CsPbBr2.7Cl0.3 has a wider band gap (2.36 eV) than Cs2AgSbBr6 (1.64 eV).

Cs2SnGeBr6 has a 1.9 eV band gap.

Cs2Sn2S6 is a semiconductor. Its band gap is around 2.44 eV.

How wide is the band gap in Cs3Bi2Cl9? It's about 3.28 eV.

What is the band gap of CsCu5Se3? It is about 1.4 eV.

Cs3Cu2I5 is a wide-gap material with a band gap of approximately 3.8 eV.

CsI's band gap is 6.2 eV.

For Cs2HgSe2(H2O)2, the band gap is around 2.4 eV.

CsZnGdTe3 is a semiconductor. Its band gap is 2.12 eV.